| Compound | $E_g$ (eV) |
|---|---|
| Pt2Y3 | 0 |
| YCuTe2 | 0.6 |
| LiYF4 | 10.3 |
| CuY3GeS7 | 2.12 |
| YRh4B4 | 0 |
| Bi2YO4Cl | 2.5 |
| YS | 0 |
| Y4Si3S12 | 2.5 |
| Ba2YInTe5 | 1.36 |
| Y3Pd | 0 |